C5H6ClN3O2
Band gap: 2.87 eV

MgNi3C
Band gap: 0 eV

C8H22N2OBi2I8
Band gap: 1.91 eV

Nb2AsC
Band gap: 0 eV

ScNi2B2C
Band gap: 0 eV

C28H20F4N6
Band gap: 0.81 eV